| Crystal | Band gap (eV) |
|---|---|
| ZrV2 | 0 |
| dysprosium orthovanadate (DyVO4) | 3.72 |
| manganese metavanadate | 1.31 |
| TmV2BiO8 | 2.61 |